The gap of Cd3Mg is 0 eV, as it is metallic.

Take the gap of Cd0.97Be0.03Te to be about 1.61 eV.

The accepted value for the gap of CdCr2Se4 is 1.3 eV.

The accepted value for the gap of Cd4P2Cl3 is 2.21 eV.

Sr2CdTeO6 is a wide-gap material. Its gap is 3.8 eV.

The gap in Hg0.8Cd0.2Te amounts to around 0.17 eV.

Another example is Cd2NF, with a gap of 2.48 eV.

SrCdGeSe4 and Li2CdSiS4 have gaps of 1.9 and 3.76 eV, respectively.

Take the gap of Cd2Ta2O7 to be around 3.35 eV.